Table 6. Bandgap of some solids
Material	$E_g$ (eV)
Zn0.97Cd0.03Se	2.66
CsGdZnS3	3.7
ZnFe2O4	1.9
Cu2ZnSiTe4	1.47
Zn2InGaO5	3.23
Ca2ZnN2	1.6